| Material | Band gap (eV) |
|---|---|
| Lu0.5Nd0.5VO4 | 3.65 |
| Ag2O | 1.2 |
| Sr2Nb2O7 | 3.9 |
| Pb2BO3Br | 3.33 |
| BiGdO3 | 2.25 |
| La2CoIrO6 | 0.26 |